{"formula": "CuI (F-43m, zinc blende (gamma), 10 K)", "source": "measured", "highest zone-centre phonon [cm⁻¹]": 133.3}
{"formula": "RbF (Fm-3m)", "source": "measured", "highest zone-centre phonon [cm⁻¹]": 156}